Some typical values of the energy gap are 0.24 eV for Ca₂Os₂O₇, 8.0 eV for lithium orthophosphate, 1.79 eV for bismuth oxide iodide (BiOI), 0.84 eV for Sr₃SiO, 1.38 eV for La₂Mn₂Se₂O₃, 2.12 eV for PbHg₃Ti₄O₁₂, 3.2 eV for ceric oxide, 2.04 eV for CCOC (Ca₂CuO₂Cl₂), 7.08 eV for gadolinium orthoaluminate (GdAlO₃) and 5.18 eV for La(OH)SO₄.